| Material | Band gap (eV) |
|---|---|
| Ti0.9532V0.0468O2 | 3.12 |
| VS4 | 1.0 |
| V3Pd | 0 |
| ScV0.1P0.9O4 | 4.24 |